Band gap
- K₂Cr₃As₃: 0 eV
- TbCrO₃: 3.27 eV
- CuCrO₂: 3.2 eV
- Cr₃Ru: 0 eV